Ag2HgS2 (P21/c, load 0.981 N) by measurement -> Vickers hardness 0.84 GPa
MgAg0.95Sb (I-4c2, 95% dense, load 9.8 N) by measurement -> Vickers hardness 2.3 GPa
Pt0.948Zr0.052 (Fm-3m, load 9.81 N) by measurement -> Vickers hardness 2.1 GPa
ZrFe2 (Fd-3m, polycrystal) by measurement -> Vickers hardness 8.3 GPa
AuSn (P63/mmc, polycrystal, load 1.96 N) by measurement -> Vickers hardness 1.6 GPa
Ti2AlC0.5N0.5 (P63/mmc) by measurement -> Vickers hardness 5.5 GPa
Lu4Hf3O12 (R-3, polycrystal, load 10 N) by measurement -> Vickers hardness 13 GPa
W0.583Mo0.417 (Im-3m, load 9.81 N, 300 K) by measurement -> Vickers hardness 2.8 GPa
Pt4.956Rh1.044 (Fm-3m) by measurement -> Vickers hardness 0.78 GPa
Ti2AlC (P63/mmc, polycrystal, load 9.8 N) by measurement -> Vickers hardness 5.5 GPa
Pt (Fm-3m) by measurement -> Vickers hardness 0.44 GPa
Yb2Sn2O7 (Fd-3m, polycrystal) by measurement -> Vickers hardness 15 GPa